Values from experiment

## InTe (I4/mcm, polycrystal): Slope dc/dx of the lattice constant c (chain axis) with Se fraction x in InTe1-xSex, linear fit over x = 0 to 0.5 (c = 7.1452 A at x = 0); negative means c shrinks as Se replaces Te
Experimental results
value: -0.381 A per unit x

## Al4Bi2O9 (Pbam, powder): Slope dc/dx of the lattice constant c with the nominal fraction x of Al replaced by Ga in Bi2(GaxAl1-x)4O9, from a linear fit over x = 0 to 1 with intercept 5.6835 A (positive means expansion; Ga enters both the 4-fold and 6-fold sites, preferring the 4-fold)
Experimental results
value: 0.202 A per unit x

## InTe (I4/mcm, polycrystal): Slope da/dx of the lattice constant a with Se fraction x in InTe1-xSex, linear fit over x = 0 to 0.5 (a = 8.4343 A at x = 0); negative means a shrinks as Se replaces Te
Experimental results
value: -0.284 A per unit x

## InTe (I4/mcm, powder): Slope dc/dx of the tetragonal lattice constant c (chain axis) with Ga fraction x in In1-xGaxTe, from a linear fit over x = 0 to 0.4 (intercept 7.1482 A); negative means c shrinks as Ga replaces In
Experimental results
value: -0.656 A per unit x